Some typical values of the band gap are 0 eV for Nb₅Ga₃, 3.35 eV for Ba0.4Sr0.6Nb2O6, 0 eV for Nb₆Sn₅, 0 eV for Nb₃B₄, 0 eV for NbN, 3.0 eV for AgNb0.35Ta0.65O3, 0 eV for NbSi₂, 2.36 eV for Sr₂CrNbO₆, 1.8 eV for K₇NbAs₄ and 2.14 eV for NbCu₃Se₄.